Laboratory data

[experimental] LiGaS2 (Pna21, at 80 K, from a Tauc plot of absorption, on a single crystal): optical gap = 4.02 eV
[experimental] SrB4O7 (Pmn21, orthorhombic Pmn21, optical absorption edge (quoted)): optical gap = 10.33 eV
[experimental] Cd0.975Pb0.025O (Fm-3m, film, optical absorption): optical gap = 2.61 eV
[experimental] Sn0.90Co0.10O2 (P42/mnm, nanostructure, diffuse reflectance, 295 K): optical gap = 3.21 eV
[experimental] NaInO2 (R-3m, from a Tauc plot, at an unstated temperature, by diffuse reflectance, on a powder): optical gap = 3.85 eV
[experimental] Na2H3C3N3O4 (P-1, powder, UV/Vis absorption edge): optical gap = 5.06 eV
[experimental] Ge2Sb2Te5 (P-3m1, optical measurement): optical gap = 0.57 eV
[experimental] Cd0.997Bi0.003O (Fm-3m, film, optical absorption): optical gap = 2.34 eV
[experimental] MgCu2SiS4 (Pmn21, at an unstated temperature, by diffuse reflectance): optical gap = 3.2 eV
[experimental] Zn0.955Zr0.045O (P63mc, nanostructure, UV-Vis): optical gap = 3.51 eV
[experimental] WSe2 (P-6m2, film, 1 layer, optical absorption edge): optical gap = 1.61 eV
[experimental] SnO1.985Cl0.015 (P42/mnm, film, UV-vis): optical gap = 3.84 eV
[experimental] SnS1.6Se0.4 (P-3m1, piezoreflectance, 300 K): optical gap = 1.9 eV
[experimental] ReSeS (P-1, exciton peak in optical absorption): optical gap = 1.39 eV
[experimental] BiOBr (P4/nmm, from a Tauc plot for an indirect gap, at an unstated temperature, by diffuse reflectance, on nanoparticles of about 221 nm): optical gap = 2.83 eV
[experimental] Rb2Ba(MoO4)2 (R-3m, UV/Vis-NIR absorption edge): optical gap = 4.4 eV